The bandgap is 0.4 eV for CoPS, 0.64 eV for In6S7, 1.5 eV for NaSn0.5Fe0.5S2 and 2.19 eV for Tl2In2SeS3.